In the laboratory, NiFe2O4 (Fd-3m, nanostructure, 5 K) shows a saturation moment per atom of 0.32 μB.
In the laboratory, Ba4Co(ReO6)2 (R-3m, powder, 1.8 K) shows a saturation moment per atom of 0.084 μB.
According to lab measurements, Y2Mn2O7 (Fd-3m, powder, 5 K) has a saturation moment per atom of 0.48 μB.
According to lab measurements, Mn2FeSbO6 (R-3, ceramic, ilmenite-type, Fe/Sb disordered, 10 K) has a saturation moment per atom of 0.43 μB.
In the laboratory, MnAl2Fe (Pm-3m, 2 K) shows a saturation moment per atom of 0.44 μB.
According to lab measurements, FeMnCoGe (F-43m, polycrystal, 5 K) has a saturation moment per atom of 1 μB.
In the laboratory, Fe1.4Co0.6MnSi (Fm-3m, L2_1 full Heusler, 3 K) shows a saturation moment per atom of 0.88 μB.
According to lab measurements, La0.7Sr0.3MnO3 (R-3c, film, perovskite) has a saturation moment per atom of 0.7 μB.
According to lab measurements, MnPt5P (P4/mmm, layered tetragonal, 2 K) has a saturation moment per atom of 0.64 μB.
In the laboratory, Yb2Mn2O7 (Fd-3m, powder, 5 K) shows a saturation moment per atom of 0.79 μB.
In the laboratory, UAsS (P4/nmm, 4.2 K) shows a saturation moment per atom of 0.39 μB.
In the laboratory, CoNi (Fm-3m) shows a saturation moment per atom of 1.2 μB.